Values from experiment

[lab-measured] Si (Fd-3m, 1450 K): Maximum equilibrium solid solubility of Al in crystalline silicon in contact with Al-Si melt, reached at 1177 C (retrograde solubility); a concentration limit, not an energy: value = 4.3 1e-2 at.% Al